Energy gap
- FeP2: 0.37 eV
- BP: 2.0 eV
- CoPS: 0.4 eV
- As0.7P0.3: 0.28 eV
- Na3PS4: 4.05 eV
- KB3P2S10: 3.49 eV